Laboratory data

As measured, NiDy0.05Fe1.95O4 (Fd-3m, doped, cubic spinel, 300 K) is found to have a unit cell of a = 8.342 Å.
TbPtIn (P-62m, hexagonal ZrNiAl type (ordered Fe2P), 300 K) was studied experimentally, and its unit cell equals a = 7.55 Å, c = 3.88 Å.
As measured, Ce0.85Nd0.15O1.925 (Fm-3m, 293 K) is found to have a unit cell of a = 5.441 Å.
Zn0.4Cd0.6WO4 (P2/c, 293 K) was studied experimentally, and its unit cell equals a = 4.919 Å, b = 5.843 Å, c = 5.03 Å.